| Compound | Band gap (eV) |
|---|---|
| BaY2NiO5 | 2.3 |
| YGa2 | 0 |